Strontium magnesium disilicate has a wider gap (7.0 eV) than magnesium heptaboride (1.9 eV).